Bandgap
- NaBi₃O₄Cl₂: 3.04 eV
- Tm₂O₃: 5.4 eV
- NdCrO₃: 3.1 eV
- Sr0.97La0.03TiO3: 3.12 eV